What is the forbidden gap of NbMo6S8? It has none, as it is a metal. NiNb3S6 is metallic, so its forbidden gap is 0 eV. CuNbN2 is a semiconductor whose forbidden gap is approximately 1.3 eV. What is the forbidden gap of Nb4Sn? It has none, as it is a metal.